Laboratory data

compound, source, magnetic order
"Cs2Ni3Se4 (Fmmm, down to 2 K, by magnetic susceptibility, on single crystals)", measured, none
"Cu4MnSn (F-43m, at 22 K, by neutron diffraction)", measured, antiferromagnetic